BiO2 exhibits a gap of around 2.0 eV. TmV2BiO8 is characterized by a gap of 2.61 eV.